Cu2GeS1.2Se1.8 is a semiconductor with a gap of around 1.26 eV.

The gap in Na0.35K0.65AsSe2 amounts to 2.01 eV.

For K₃AgSn₃Se₈, the gap is around 1.8 eV.

CuInS1.2Se0.8's gap is about 1.16 eV.

Take the gap of Na₈Mn₂(Ge₂Se₆)₂ to be around 1.95 eV.

K₂Ag₂SnSe₄ has a 1.8 eV gap.

Na0.2K0.8AsSe2 is a semiconductor whose gap is 2.07 eV.

Going from CuCd₂InSe₄ to Cu₂CdGeSe₄, the gap rises from 1.05 eV to 1.2 eV.

For Cu₂BaSnSe₄, Eg = 1.72 eV.